Eg(LiCu3TiTe4) = 1.34 eV. Cu3AsS3's band gap is 1.0 eV. Cu2PbSiS4 is a semiconductor with a band gap of about 1.69 eV. What is the band gap of copper(I) tetrabromoaluminate (CuAlBr4)? It is 4.39 eV.